With a bandgap of around 3.09 eV, barium divanadate is a wide-gap material.

Li0.031Ni0.969O has a wider bandgap (3.84 eV) than praseodymium orthochromite (PrCrO3) (3.2 eV).

C30H38N2O2S2 has a 2.52 eV bandgap.

Ni(HO)2 (E_g = 3.5 eV) is a wide-gap material.

LaFePO is a metallic conductor, and has no bandgap.